CaFeOS is known to have a band gap of 1.43 eV.

The valence and conduction bands of calcium monoselenide (CaSe) are separated by 3.85 eV.